NaAl(MoO4)2 has a 4.5 eV bandgap. Y2Mo4O15 is a wide-gap material. Its bandgap is around 3.5 eV. CeMo2Si2C has a bandgap of 0 eV. It is a metal. For Mo5Ge3, the bandgap is zero.